GaInO3 has a bandgap of approximately 3.3 eV. In1.2Ga0.8HgSe4 is a semiconductor with a bandgap of about 1.79 eV. $E_g$(Cu0.65Ga0.615Ge0.375S2) = 2.36 eV. For FeZnMo3O8, the bandgap is 1.2 eV. For GeFe2O4, the bandgap is 2.3 eV. TaFeSb ($E_g$ = 0.53 eV) is a semiconductor.